Na2SnO3 is a wide-gap material. Its forbidden gap is about 4.2 eV. E_g(Na4SnSe4) = 2.17 eV. Na6CdS4's forbidden gap is around 2.92 eV. The forbidden gap of NaYbO2 is 4.5 eV.